SrZrO3 (Pnma, 295 K) by measurement -> linear thermal expansion coefficient 8.77 10⁻⁶/K
Pt0.25Ir0.75 (Fm-3m, 295 to 378 K) by measurement -> linear thermal expansion coefficient 7.38 10⁻⁶/K
CoSi2 (Fm-3m, powder, 300 K) by measurement -> linear thermal expansion coefficient 10.3 10⁻⁶/K
W (Im-3m, 298 K) by measurement -> linear thermal expansion coefficient 4.5 10⁻⁶/K
Li (Im-3m, 295 K) by measurement -> linear thermal expansion coefficient 46.6 10⁻⁶/K
Mg2Ge (Fm-3m, 300 K) by measurement -> linear thermal expansion coefficient 15 10⁻⁶/K
AgIn5S8 (Fd-3m, 290 K) by measurement -> linear thermal expansion coefficient 11.05 10⁻⁶/K
Mo0.786V0.214 (Im-3m, 310 to 1273 K) by measurement -> linear thermal expansion coefficient 6.867 10⁻⁶/K
CePO4 (P21/c, polycrystal, 293 to 1273 K) by measurement -> linear thermal expansion coefficient 9.9 10⁻⁶/K
Ni0.3Zn0.7O (Fm-3m, 298 K) by measurement -> linear thermal expansion coefficient 13.3 10⁻⁶/K
FeSiO3 (Pbca, powder, along b, 293 to 901 K) by measurement -> linear thermal expansion coefficient 10.4 10⁻⁶/K
EuVO4 (I41/amd, powder, along c, 303 to 1173 K) by measurement -> linear thermal expansion coefficient 10.3 10⁻⁶/K
TiO2 (P42/mnm, powder, rutile, 298 to 1673 K) by measurement -> linear thermal expansion coefficient 9.17 10⁻⁶/K
Mg(HO)2 (P-3m1, powder, along c, 293 to 583 K) by measurement -> linear thermal expansion coefficient 79.6 10⁻⁶/K
Bi1.9Te0.1LuO4.05Cl (P4/mmm, doped, tetragonal Sillen phase, along c, 298 to 973 K) by measurement -> linear thermal expansion coefficient 23.39 10⁻⁶/K
Zr(WO4)2 (P213, 302 K) by measurement -> linear thermal expansion coefficient -9.21 10⁻⁶/K
Na0.94Ti0.5Ni0.5O2 (R-3m, in the basal plane, 300 K) by measurement -> linear thermal expansion coefficient 10.6 10⁻⁶/K
Ni0.25Co0.75Cr2O4 (Fd-3m, 70.3% dense, 298 to 1273 K) by measurement -> linear thermal expansion coefficient 6.9 10⁻⁶/K
Ca4.97Na0.04Ce0.02P2.98Si0.01S0.02O12.03F0.92Cl0.06H0.03 (P63/m, in the basal plane, 295 to 1173 K) by measurement -> linear thermal expansion coefficient 14 10⁻⁶/K
LiGaS2 (Pna21, powder, along a, 303 to 723 K) by measurement -> linear thermal expansion coefficient 8.13 10⁻⁶/K
Zr2Co0.688Ni0.312 (I4/mcm, along c, 303 to 573 K) by measurement -> linear thermal expansion coefficient -3 10⁻⁶/K
NaZnSb (P4/nmm, powder, tetragonal PbClF (Cu2Sb) type, in the basal plane, 298 to 868 K) by measurement -> linear thermal expansion coefficient 30.1 10⁻⁶/K
AlNi (Pm-3m, polycrystal, 293 to 473 K) by measurement -> linear thermal expansion coefficient 13.5 10⁻⁶/K
ZrTiO4 (Pbcn, along a, 298 to 873 K) by measurement -> linear thermal expansion coefficient 7.3 10⁻⁶/K